Nb2GeC is metallic, so its band gap is 0 eV.

Nb2SnC is metallic, so its band gap is 0 eV.

Another example is Sr2Nb2O7, with a band gap of 3.9 eV.

Nb3Ga is metallic, so its band gap is 0 eV.

NbGe2 has a band gap of 0 eV. It is a metal.

The band gap in Nb3Se12I amounts to 0.2 eV.